Cu0.11Li0.89GaO2 is known to have a band gap of 3.0 eV. The band gap is 3.65 eV in Li2Nd2Ti3O10, against 1.57 eV in Li0.2Na0.8AsSe2. Li2ZnGeS4 has a 4.07 eV band gap. LiSi2N3 is known to have a band gap of 6.4 eV. The band gap of La3Tl is 0 eV, as it is metallic. LaOBiS2 exhibits a band gap of approximately 1.0 eV. Rh3La7 has no band gap: it is a metal. LaPd2Si2 has no band gap: it is a metal. La0.75Y0.25 has a band gap of 0 eV. It is a metal.